| Compound | E_g (eV) |
|---|---|
| LiGe2N3 | 4.16 |
| Li0.8Zn0.2Ge1.8Ga0.2N3 | 3.54 |
| elemental lithium (Li) | 0 |
| lithium metaborate (LiBO2) | 7.56 |